| Compound | E_g (eV) |
|---|---|
| Na₂HC₃N₃O₃ | 5.06 |
| MoH₂Te₂O₈ | 3.39 |